composition	band gap (experimental) [eV]
BiI3 (R-3, 6-layer polytype, film, 1 layer, scanning tunnelling spectroscopy)	2.8
KAg3Se2 (C2/m, powder, UV-vis spectroscopy)	1.0
Sn3O4 (P21/c, powder, UV-vis diffuse reflectance)	2.46
TaSbO4 (Pna21, powder, diffuse reflectance)	3.7
Sb2S2Se (Pnma, optical transmission)	1.42
Pb0.6Bi1.4O2Cl1.4 (I4/mmm, nanostructure, 3.2 nm, tetragonal layered oxychloride, UV-vis diffuse reflectance)	2.82
Ga0.99B0.01Se (R3m, UV-Vis absorption, 295 K)	1.98
LaGaS2O (Pbcm, diffuse reflectance)	3.0
ScV0.2P0.8O4 (I41/amd, diffuse reflectance, 295 K)	4.18
Zn0.99In0.01S (F-43m, film, optical absorption)	3.55
PtSe2 (P-3m1, film, 2 layers, scanning tunnelling spectroscopy, 77 K)	1.1
DyNiSb (F-43m, quoted experiment)	0.13
RbVO3 (Pbcm, powder, diffuse reflectance (Kubelka-Munk) absorption onset, 295 K)	3.1
Ca2.5Sr0.5Ti2O7 (Cmc21, optical absorption, 295 K)	3.9
CuInSe2 (I-42d, film, chalcopyrite, photoluminescence, 300 K)	0.99
Ge0.03Sn0.97S (Pnma, nanostructure, diffuse reflectance)	1.22